Measured properties

- MnO3V (Pnma, of the Mn moments, either a helix or a spin-density wave, at 1.7 K, by neutron diffraction, on a powder, for Mn): magnetic order (experimental) antiferromagnetic
- NdGa2 (P6/mmm, at low temperature): magnetic order (experimental) antiferromagnetic
- TiNiO3 (R-3, in an A-type pattern, at 5 K, by neutron diffraction, on a powder): magnetic order (experimental) antiferromagnetic
- LaTmS3 (Pnma, down to 2 K, by magnetic susceptibility, on a powder): magnetic order (experimental) none
- CaMn4Cu3O12 (Im-3, from the total magnetisation, on a nearly stoichiometric sample): magnetic order (experimental) ferrimagnetic
- Fe2GdGe2 (I4/mmm, of the Gd moments, down to 1.8 K, by magnetisation and heat capacity, on a single crystal, for Gd): magnetic order (experimental) antiferromagnetic
- IrSiU (Pnma, by magnetic and specific-heat measurements): magnetic order (experimental) none
- GaNiYb (Pnma, of the Yb moments, by magnetic susceptibility and magnetisation, for Yb): magnetic order (experimental) antiferromagnetic
- CoGeO3 (C2/c, monoclinic pyroxene): magnetic order (experimental) antiferromagnetic
- EuAgAs (P63/mmc, k = (0, 0, 1/2), at 5 K, by neutron diffraction, on a single crystal): magnetic order (experimental) antiferromagnetic
- GdAl2 (Fd-3m, at low temperature): magnetic order (experimental) ferromagnetic
- C3Cr2Dy2 (C2/m, of the Dy moments, collinear, by neutron diffraction, on a powder, at low temperature, for Dy): magnetic order (experimental) antiferromagnetic
- CeFe9Si4 (I4/mcm, tetragonal, ordered NaZn13-derived): magnetic order (experimental) ferromagnetic
- Cu2P2O7 (C2/c, powder, alpha, monoclinic thortveitite-type): magnetic order (experimental) antiferromagnetic
- Pr16Au3Al10 (P-62m, hexagonal La16Al13 type, Au/Al mixing): magnetic order (experimental) ferromagnetic
- Ba2CoO4 (P21/c, in a noncollinear pattern, at 5 K, by neutron diffraction, on a single crystal): magnetic order (experimental) antiferromagnetic